Table 8. Band gap of some solids
Material	E_g (eV)
InBr	2.13
CaIn2S4	1.98